Re24Ti5 is a metal (Eg = 0 eV).

What is the band gap of rubidium iodate (RbIO3)? It is about 4.0 eV.

RbPb2Nb3O10 (Eg = 2.6 eV) is a semiconductor.

What is the band gap of rubidium antimonide? It is approximately 1.0 eV.

Eg(rubidium calcium fluoride) = 10.9 eV.

The conduction band of Rb2HC3N3O3 lies 4.96 eV above its valence band.

Rb2Sn2S8 exhibits a band gap of about 2.16 eV.

With a band gap of 4.91 eV, rubidium hydride (RbH) is a wide-gap material.

K3Rb3Zn4Sn3Se13 is known to have a band gap of 2.6 eV.

It takes around 3.3 eV to lift an electron across the band gap of dirubidium telluride.